Measurements on Ni2MnSn (Fm-3m, by inelastic neutron scattering) yield a spin stiffness of 150 meV Å².